| Compound | Eg (eV) |
|---|---|
| Cu0.2Ag0.8InTe2 | 0.93 |
| Ag₈SiSe₆ | 0.97 |
| AgAlTe₂ | 2.27 |
| AgTe | 0.73 |